Al0.25Ga0.25In0.5P is characterized by a bandgap of approximately 2.25 eV. The bandgap of FeP2 (0.37 eV) is narrower than that of In(PO3)3 (5.6 eV). Ag5P(S2Cl)2 is a semiconductor with a bandgap of about 2.71 eV.